The bandgap in InGaS3 amounts to 2.73 eV.

How wide is the bandgap in GaF3? It's around 9.8 eV.

The conduction band of Cu2Ga2.4ZnS5.6 lies around 2.3 eV above its valence band.

The accepted value for the bandgap of CdGa4Sb4Te is 0.8 eV.

ThGa4Co is a metal, with no bandgap.

AuGa2 is a metal, with no bandgap.